Experimental results

MgAl2O4 (Fd-3m, spinel) | lab-measured | elastic constant C44 155 GPa